The energy gap is 1.64 eV for TaIrGe, 0 eV for Ge₂Ir₂La, 0 eV for CeCoGe₃, 0.8 eV for GeAs, 4.1 eV for Pb₂Ge(SeO₃)₄ and 0 eV for UGe₃.